Energy gap
- niobium arsenide (NbAs): 0 eV
- K7NbAs4: 1.8 eV
- NbC0.5: 0 eV
- Nb5Ga3: 0 eV
- Pb3Nb4O13: 2.95 eV
- lanthanum niobate: 4.35 eV
- Nb2SC: 0 eV
- GaNb4S8: 0.13 eV
- niobium pentaiodide: 1.0 eV
- Na0.5Bi2.5Nb2O9: 3.46 eV